Ba3ZnRu2O9 (P63/mmc, 6-layer polytype, powder) by measurement -> unit cell a = 5.755 Å, c = 14.133 Å
UV2O8 (Pnma) by measurement -> unit cell a = 5.7 Å, b = 11.78 Å, c = 10.42 Å, 15.90 Å³ per atom
H11C6NO3 (P21/c, 120 K) by measurement -> unit cell 8.39 Å³ per atom
Nd26Ru8In9 (P4/mbm, polycrystal) by measurement -> unit cell c = 16.267 Å
Gd2CI (P63/mmc) by measurement -> unit cell c = 14.792 Å
Y0.85Ca0.15CrO3 (Pnma, orthorhombic distorted perovskite, Pbnm setting, 300 K) by measurement -> unit cell a = 5.25 Å, b = 5.508 Å, c = 7.529 Å
Ca5Ni15B4 (P63/mmc) by measurement -> unit cell a = 5.115 Å, c = 27.946 Å, 13.19 Å³ per atom
NiRh (Fm-3m) by measurement -> unit cell a = 3.684 Å
LaCoAsO (P4/nmm) by measurement -> unit cell a = 4.054 Å, c = 8.472 Å
Ta3O7F (Cmmm) by measurement -> unit cell a = 6.478 Å, b = 10.496 Å, c = 3.907 Å
LiTbF4 (I41/a, nanostructure) by measurement -> unit cell a = 5.18 Å, c = 10.87 Å
N3H13Zn2C6P2O11 (P-1, 293 K) by measurement -> unit cell 9.92 Å³ per atom
C4NF2 (P212121, 100 K) by measurement -> unit cell a = 5.655 Å, b = 10.644 Å, c = 12.35 Å, 13.27 Å³ per atom
YSeF (P21/m) by measurement -> unit cell c = 13.001 Å
Ca3TaGa3(SiO7)2 (P321) by measurement -> unit cell a = 8.11 Å, c = 4.983 Å
Ca2CoO3 (Cm) by measurement -> unit cell 19.71 Å³ per atom